LaNiAsO
Band gap: 0 eV

lanthanum stannate (La2Sn2O7)
Band gap: 4.5 eV

LaTmS3
Band gap: 1.6 eV

LaNb3O9
Band gap: 3.22 eV

CuLaPbS3
Band gap: 1.5 eV

Al2La
Band gap: 0 eV